Forbidden gap
- LuFeO3: 2.06 eV
- FeC2(SN)2: 3.2 eV